Values from experiment

compound	value (measured) [eV per unit Al fraction]
InAs (F-43m, 4 K): Slope of the direct band gap of In(1-x)Al(x)As with Al fraction x at 4 K, for x from 0.45 to 0.54; positive means the gap widens as Al replaces In	2.22